HfRh is metallic, so its band gap is 0 eV. Hafnium monoboride has a band gap of 0 eV. It is a metal. Hafnium nitride (HfN) is a metal ($E_g$ = 0 eV). HfRe2 is a metal, with no band gap. The band gap of hafnium disilicide (HfSi2) is 0 eV, as it is metallic. C22H14 (P-1) is characterized by a band gap of 1.78 eV. The valence and conduction bands of C14H10 are separated by about 3.9 eV. C18H42Bi2I9N3 has a band gap of 2.02 eV. What is the band gap of Na2H3C3N3O4? It is around 5.06 eV. Cysteine is characterized by a band gap of around 4.68 eV.